Reported measurements

composition, source, unit cell
K5Ag2As3Se9 (Pnma), experimental, "a = 12.599 Å, b = 12.607 Å, c = 14.067 Å, 29.40 Å³ per atom"
"Cs2NaScCl6 (Fm-3m, powder)", experimental, a = 10.488 Å
Ag2BiO3 (Pnna), experimental, "a = 5.975 Å, b = 6.311 Å, c = 9.563 Å, 15.03 Å³ per atom"
"NdB2C2 (P4/mbm, polycrystal)", experimental, c = 3.794 Å
Ce2PdGe6 (Cmce), experimental, "a = 8.355 Å, b = 8.177 Å, c = 22.027 Å"
"C2H8MgN2O4S2 (P21/c, powder)", experimental, b = 9.03 Å
KCN (Pmmn), experimental, b = 6.09 Å
"ErPdAl (P-62m, 295 K)", experimental, "a = 7.183 Å, c = 3.908 Å"
"SmTaO4 (C2/c, powder, monoclinic, I2/a setting)", experimental, "a = 5.444 Å, b = 11.115 Å, c = 5.081 Å"
"Li2CdSnSe4 (Pna21, 293 K)", experimental, "a = 14.451 Å, b = 8.399 Å, c = 6.803 Å, 25.80 Å³ per atom"
"YbGa3Cu (C2/m, 296 K)", experimental, 18.91 Å³ per atom
"MgNi3C0.968 (Pm-3m, 295 K)", experimental, a = 3.812 Å
LaBPt2 (P6222), experimental, "a = 5.522 Å, c = 7.898 Å, 17.38 Å³ per atom"
"Sr(CoGe)2 (I4/mmm, powder)", experimental, "a = 4.071 Å, c = 10.683 Å"
"SnS2 (P-3m1, powder)", experimental, a = 3.649 Å
"Ag3Co(CN)6 (P-31m, powder, trigonal, 16 K)", experimental, c = 7.373 Å